Na6CdS4 has a band gap of approximately 2.92 eV.

For Na0.3K0.7Ag2PS4, the band gap is 2.89 eV.

The accepted value for the band gap of Na2ZnGe2S6 is about 3.25 eV.

NaBrO3's band gap is 4.85 eV.

NaBi3O4Cl2 is a wide-gap material with a band gap of 3.04 eV.

The band gap in Na2H3C3N3O4 amounts to 5.06 eV.

NaH4C3N3O4 has a wider band gap (5.06 eV) than NaSnAsS4 (2.17 eV).

Na has no band gap: it is a metal.

NaSbTe2 has a 0.47 eV band gap.